Ho2Te4O11 (C2/c) by measurement -> unit cell 14.4 Å³ per atom